Measured properties

By experiment, one obtains for BaTi2O5 (C2/m) a unit cell of 12.68 Å³ per atom.
Measurements on CaBe2As2 (P-3m1, powder) yield a unit cell of a = 3.876 Å.
By experiment, one obtains for LiAlCl4 (P21/c) a unit cell of 24.63 Å³ per atom.
By experiment, one obtains for TiCoSb (F-43m, ceramic, half-Heusler, MgAgAs type, 300 K) a unit cell of a = 5.882 Å.
By experiment, one obtains for GeS0.39Se0.61 (Pnma) a unit cell of b = 3.75 Å.
Measurements on C17H15NO4 (P1, 293 K) yield a unit cell of 10.02 Å³ per atom.
Measurements on NbSe1.4S0.6 (P63/mmc) yield a unit cell of a = 3.41 Å, c = 12.423 Å.
By experiment, one obtains for C6H3I2NO3 (P-1, 120 K) a unit cell of a = 7.975 Å, b = 8.095 Å, c = 8.139 Å.